Consider OsP2, which has a bandgap of 1.2 eV.

Os2Y has no bandgap: it is a metal.

BaOs4Sb12 is a metallic conductor, and has no bandgap.

Ca2FeOsO6 has a bandgap of approximately 1.2 eV.

Consider Bi2TeO5, which has a bandgap of about 3.21 eV.

NiOOH is characterized by a bandgap of about 1.75 eV.

For CrOCl, the bandgap is around 2.8 eV.

It takes approximately 4.3 eV to lift an electron across the bandgap of PbSeO4.

MgGeO3 has a 5.68 eV bandgap.

The accepted value for the bandgap of Sn3O4 is 2.9 eV.